lithium ruthenate (Li2RuO3)
Band gap: 0.11 eV

Mo0.5Ru0.5
Band gap: 0 eV